Reported measurements

ZrSe3 (P21/m): Shift of the A exciton (lowest direct transition, near 1.75 eV, not the indirect gap) per 1% uniaxial compression along the b axis [010], in a flake about 15 nm thick; negative is a redshift under compression, so the slope against tensile-positive strain is positive by measurement -> value -78.3 meV per % of compression